Measured properties

By experiment, one obtains for Ni3(PO4)2 (P21/c, roughly) a Néel temperature of 17 K. By experiment, one obtains for Ba3GdRu2O9 (P63/mmc, roughly, by magnetometry and heat capacity, on a polycrystal) a Néel temperature of 15 K. By experiment, one obtains for CeRhC2 (P43, roughly, by heat capacity, on a polycrystal) a Néel temperature of 1.8 K. Measurements on Fe2PO5 (I41/amd) yield a Néel temperature of 408 K. Measurements on Al2Pd5Pu (I4/mmm, by magnetisation, heat capacity and resistivity) yield a Néel temperature of 5.6 K. Measurements on Cr2O3 (R-3c, from a platinum overlayer's transverse resistance, on a single crystal) yield a Néel temperature of 308 K. By experiment, one obtains for CsMnF3 (P63/mmc) a Néel temperature of 54 K. By experiment, one obtains for Ni2ScSbO6 (R3, by magnetometry, on a polycrystal) a Néel temperature of 60 K. Measurements on PuSb (Fm-3m, before a further transition to ferromagnetic order on cooling, by neutron diffraction, on a single crystal) yield a Néel temperature of 85 K. Measurements on NiS (P63/mmc, roughly, at a first-order transition) yield a Néel temperature of 265 K. Measurements on RuSr2GdCu2O8 (P4/mbm, of the Ru moments, by magnetisation, on a polycrystal, for Ru) yield a Néel temperature of 133 K. Measurements on UBi2 (P4/nmm) yield a Néel temperature of 183 K.